Ta2NiS5's band gap is around 0.27 eV. Ta2Re3 is a metallic conductor, and has no band gap. CaTa4O11 (E_g = 4.4 eV) is a wide-gap material. For MnTa4S8, the band gap is zero. It takes 4.18 eV to lift an electron across the band gap of LiNb0.25Ta0.75O3. TaPbS2 is a metallic conductor, and has no band gap.